Energy gap
- Sr2Sb2S3O2: 2.44 eV
- SrS: 4.1 eV